Take the energy gap of CsCu₅Se₃ to be 1.4 eV.

For Li₂ZnSnSe₄, the energy gap is 2.0 eV.

The valence and conduction bands of Mg(ScS₂)₂ are separated by about 3.0 eV.

CdSc₂S₄ has an energy gap of 2.3 eV.

ScV0.6P0.4O4 ($E_g$ = 3.2 eV) is a wide-gap material.

For ScTc₂, the energy gap is zero.